Band gap
- potassium triniobate (KNb₃O₈): 3.7 eV
- KCuLa₂S₆: 2.4 eV